formula, source, value [degrees]
"PbS (Fm-3m, nanostructure): Primitive-cell rhombohedral angle of R3m-distorted PbS in 7.7 nm oleate-capped quantum dots (60 degrees in rocksalt; a smaller angle means stretching along [111], attributed to ligand-induced tensile stress)", measured, 59.7